It takes 4.28 eV to lift an electron across the energy gap of MgTa2O6. What is the energy gap of BeO? It is 10.6 eV. How wide is the energy gap in Cu6Ge6O24H12? It's 3.76 eV. How wide is the energy gap in CsAl0.33W1.67O6? It's 3.5 eV. Tl2O3 is a semiconductor whose energy gap is 1.4 eV. How wide is the energy gap in Sr2ScO3CuSe? It's about 2.95 eV. Ca2MgSi2O7 has a wider energy gap (7.0 eV) than Y3Al5O12 (6.5 eV). DyOBr is an insulator with an energy gap of 5.41 eV. For KTiAsO5, Eg = 3.29 eV.